Table 7. Gap of some solids
Material	$E_g$ (eV)
cadmium gallium oxide	3.5
thulium sesquioxide	5.4
Sr2Ni0.8Zn0.2TeO6	3.76
Bi4O7	1.82
NaRhO2	1.8
NaYbO2	4.5
sodium trioxovanadate(V) (NaVO3)	3.1
Mg3(VO4)2	3.85
Sr0.98Ba0.02SnO3	3.97
tin(II) oxide	0.7